With a band gap of 2.2 eV, cesium tellurium bromide (Cs2TeBr6) is a semiconductor. The band gap of ditellurium bromide (Te2Br) (0.6 eV) is narrower than that of magnesium telluride (MgTe) (3.5 eV). Zn3Pb3TeV2O14 possesses a band gap of 3.68 eV. E_g(silver bismuth telluride) = 0.3 eV. For Ag3AuTe2, the band gap is approximately 0.58 eV.